The forbidden gap is 8.0 eV in trilithium phosphate (Li3PO4), against 2.2 eV in Li0.5Ag0.5GaSe2.